Measured properties

According to lab measurements, GeS0.79Se0.21 (Pnma) has a unit cell of b = 3.68 Å. In the laboratory, ErMn2Ge2 (I4/mmm, powder, 293 K) shows a unit cell of a = 3.948 Å, c = 10.791 Å. According to lab measurements, Na2CdGe2Se6 (Cc, 296 K) has a unit cell of 27.11 Å³ per atom. In the laboratory, C2H8O3N2 (Pna21, 173 K) shows a unit cell of a = 9.955 Å, b = 9.768 Å, c = 5.719 Å, 9.27 Å³ per atom. In the laboratory, FeCr2S4 (Fd-3m, powder, 295 K) shows a unit cell of a = 9.998 Å. In the laboratory, C4S3N5 (P21/c, 293 K) shows a unit cell of 13.66 Å³ per atom. According to lab measurements, LiRhO2 (R-3m, powder) has a unit cell of a = 3.018 Å, c = 14.2 Å. In the laboratory, Dy2Ni2Ga (Immm, polycrystal) shows a unit cell of c = 8.262 Å.